The band gap of ErIr4B4 is 0 eV, as it is metallic.

NaEr(MoO4)2 has a wider band gap (3.69 eV) than CsZnErTe3 (2.12 eV).

Another example is ErCrO3, with a band gap of 3.28 eV.

Another example is Er2Ti2S2O5, with a band gap of approximately 1.94 eV.

CsZnErSe3 is a semiconductor whose band gap is 2.63 eV.